Cs2Sn0.25Ti0.75Br6
Bandgap: 1.81 eV

BaBrF
Bandgap: 8.3 eV